bismuth orthogermanate (Bi4Ge3O12)
Band gap: 4.1 eV

GeO2 (rutile)
Band gap: 4.68 eV

Ti0.95Zr0.05O2
Band gap: 2.81 eV

gadolinium(III) oxide (Gd2O3)
Band gap: 5.3 eV

C5H6ClN3O2
Band gap: 2.87 eV

In(PO3)3
Band gap: 5.6 eV